Values from experiment

[experimental] Al2O3 (R-3c): Largest principal g factor, with the field along the O-O axis (crystal a axis), of the spin-1/2 oxygen interstitial with one trapped hole in corundum (an O2- superoxide dumbbell on one oxygen site; a free electron has 2.0023): value = 2.0459 g factor (dimensionless)